Q: What elastic constant C33 has been measured for CaMg2 (P63/mmc)?
A: 66 GPa.